Reported measurements

[experimental] Fe (Im-3m, 1000 K): Relative partial enthalpy (enthalpy of solution) of dilute interstitial C in bcc iron, per mole of C relative to graphite, at 1000 K (positive: dissolving carbon costs energy): value = 23.34 kcal/mol
[experimental] Zr2Ni (I4/mcm): Heat released when hydrogen gas is absorbed into Zr2Ni (a Zr67Ni33 getter alloy); positive means exothermic. Pure Zr gave 27.8 kcal/mol in the same study. The mole is evidently one of H2, though the abstract states neither that nor the hydrogen content: value = 29 kcal/mol
[experimental] BeO (P63mc): Enthalpy of the transition from wurtzite (alpha) BeO to tetragonal P42/mnm (beta) BeO at about 2107 °C, H(beta) minus H(alpha), per mole of BeO; positive means heat is absorbed on heating (printed as 56 ± 10 cal/g): value = 1.3 kcal/mol
[experimental] Cr (Im-3m): Integral Gibbs free energy of mixing (entropy of mixing included, so not an enthalpy) of the bcc Cr-Ti solid solution at its extreme, 55 at.% Cr (45 at.% Ti), at about 1650 K; negative favours mixing, though activities deviate positively from Raoult's law: value = -1.66 kcal/mol
[experimental] KHF2 (I4/mcm): Arrhenius activation energy of the a.c. ionic conduction of tetragonal alpha-KHF2 below 196 degC, which the authors tentatively assign to the formation of interstitial protons (H+ interstitials); positive is an energy cost, and formation and migration were not measured separately: value = 21.7 kcal/mol
[experimental] LaH2 (Fm-3m): Activation energy for hydrogen self-diffusion with 0.85 extra (interstitial) H per La, LaH2.85, much lower than near LaH2 (a transport barrier far from the dilute limit, not a formation energy): value = 3 kcal/mol
[experimental] GeO2 (P42/mnm, 298 K): Enthalpy of the transition from quartz-type (hexagonal, P3121) to rutile-type (tetragonal) GeO2 at 298 K, H(rutile) minus H(quartz-type), per mole of GeO2 (negative: rutile is lower): value = -6.08 kcal/mol
[experimental] Pb (Fm-3m): Enthalpy of solution of Zn in solid fcc Pb at zero pressure, dilute limit, per mole of Zn and relative to solid Zn metal (positive means dissolving absorbs heat), from the temperature dependence of the saturation solubility: value = 10.62 kcal/mol